TiAs (P63/mmc, powder, 300 K) was studied experimentally, and its resistivity equals 430 μΩ cm.
As measured, TiPtGe (Pnma, polycrystal, 300 K) is found to have a resistivity of 1085 μΩ cm.
Ti3Al (P63/mmc, 295 K) was studied experimentally, and its resistivity equals 118 μΩ cm.
NpPd5Al2 (I4/mmm, 295 K) was studied experimentally, and its resistivity equals 90 μΩ cm.
Ti3AlCN (P63/mmc, 300 K) was studied experimentally, and its resistivity equals 40 μΩ cm.
Ta (Im-3m, 273 K) was studied experimentally, and its resistivity equals 12.6 μΩ cm.
As measured, Mo0.81Ta0.19 (Im-3m, 273 K) is found to have a resistivity of 11.8 μΩ cm.